Sodium manganese(II) phosphate (NaMnPO4) possesses a band gap of approximately 5.18 eV. The band gap of Cu2PHO5 is approximately 3.2 eV.